Fe3Si5Y2 is a metallic conductor, and has no band gap.

UFe2Si2 has a band gap of 0 eV. It is a metal.

FeNb2O6 is characterized by a band gap of about 2.08 eV.

FeGa2.724Al0.276 has a band gap of 0.42 eV.

What is the band gap of FeSi? It is 0.06 eV.

The band gap in Cu2FeSnS4 amounts to approximately 1.5 eV.

Another example is BiFeWO6, with a band gap of 2.35 eV.

SrFe4Sb12 is metallic, so its band gap is 0 eV.

For Fe2P, the band gap is zero.

Bi2Fe4O9 has a 2.1 eV band gap.